Experimental results

- Ta5Si3 (I4/mcm): Lattice constant c of Ta5Si3 in its high-temperature tetragonal W5Si3-type form (I4/mcm), in kX units (1 kX = 1.002 A): value (experimental) 5.05 kX
- Ta5Si3 (I4/mcm): Lattice constant a of Ta5Si3 in its low-temperature tetragonal Cr5B3-type form (I4/mcm), in kX units (1 kX = 1.002 A): value (experimental) 6.503 kX